CeNiGe3 is a metal, with no band gap. EuCdGeSe4 possesses a band gap of about 2.25 eV. KSmGeSe4 has a band gap of about 2.2 eV. What is the band gap of Ge12Pt4Th? It has none, as it is a metal. The accepted value for the band gap of In2Ge2O7 is 4.43 eV. LaGe has a band gap of 0 eV. It is a metal.